The forbidden gap is 3.61 eV for CuBS2, 0 eV for Cu0.75Ni0.25, 0 eV for CuY, 1.59 eV for Cu2GeS3, 3.5 eV for CuScO2 and 2.44 eV for Cu3NbS3.4Se0.6.